E_g(Bi2Te3) = 0.15 eV.

CaBi2Nb2O9's band gap is 3.46 eV.

With a band gap of 2.8 eV, Bi3O4Cl is a semiconductor.

NaBi(WO4)2 has a band gap of 3.47 eV.

Consider Bi5O7I, which has a band gap of 2.59 eV.

YBi is a metal, with no band gap.